What is the band gap of water (H2O)? It is approximately 7.4 eV.

Cerium orthoniobate exhibits a band gap of around 3.25 eV.

BiRhO3 possesses a band gap of 1.3 eV.

How wide is the band gap in cuprous chromite (CuCrO2)? It's 3.2 eV.